Some typical values of the energy gap are 0.7 eV for CrSbSe3, 2.19 eV for Tl2In2SeS3, 4.9 eV for LiH3(SeO3)2, 2.08 eV for Li3Ge3Se6, 3.72 eV for Ag2SeO3 and 1.54 eV for HfS0.8Se1.2.